BiMn2O5 is known to have a bandgap of about 1.2 eV.

The accepted value for the bandgap of YVSe2O8 is 2.7 eV.

Trinickel bis(orthophosphate) is a wide-gap material. Its bandgap is about 4.74 eV.

Take the bandgap of rubidium molybdenyl iodate (RbMoO3(IO3)) to be around 3.1 eV.